Band gap
- Pb7Sb8S19: 1.4 eV
- Pb5Sb4S11: 1.32 eV
- CsPbBr2.7Cl0.3: 2.36 eV
- lead tetroxide: 2.14 eV